The forbidden gap is 5.35 eV for RbCdCO₃F, 2.61 eV for Zn0.92Cd0.08Se, 3.27 eV for CdHgC₄(SN)₄, 2.16 eV for Zn0.1Cd0.9Te0.1S0.9, 3.15 eV for Cd₂GeO₄ and 1.48 eV for CdTe.